Forbidden gap
- strontium dichloride (SrCl2): 7.5 eV
- CsPbBr2.7Cl0.3: 2.36 eV
- K2SbF2Cl3: 4.01 eV
- SrBiClO2: 3.5 eV
- CuSe2Cl: 1.45 eV
- cobalt disulfide: 0 eV